Values from experiment

In the laboratory, Hg2O1.01I0.97Br0.01Cl0.01 (C2/c) shows a unit cell of a = 17.58 Å, b = 6.98 Å, c = 6.69 Å.
In the laboratory, Nb3Au (Pm-3n) shows a unit cell of a = 5.2 Å.
In the laboratory, C5H4N2O2 (P21/m, 293 K) shows a unit cell of a = 6.01 Å, b = 6.35 Å, c = 7.48 Å.
In the laboratory, KBa2P5O15 (Pc) shows a unit cell of 14.8 Å³ per atom.
In the laboratory, CuH4C3BrN3 (P-1, 203 K) shows a unit cell of 12.2 Å³ per atom.
In the laboratory, Pb2SnO4 (Pbam, orthorhombic ambient phase) shows a unit cell of a = 8.73 Å, b = 8.73 Å, c = 6.3 Å.
According to lab measurements, Ba2H3I (P-3m1) has a unit cell of a = 4.52 Å.
In the laboratory, Bi1.9Sb0.1Se3 (R-3m) shows a unit cell of c = 28.62 Å.
According to lab measurements, CaCdSn (P-62m) has a unit cell of a = 7.63 Å, c = 4.7 Å.
According to lab measurements, C16H22Br4F2N2Pb (C2/c, 173 K) has a unit cell of 11.7 Å³ per atom.
According to lab measurements, CsErSiS4 (P212121) has a unit cell of a = 6.32 Å, b = 6.65 Å, c = 17.66 Å, 26.5 Å³ per atom.
According to lab measurements, Sn4Au (Ccce) has a unit cell of a = 6.55 Å, b = 11.76 Å, c = 6.5 Å.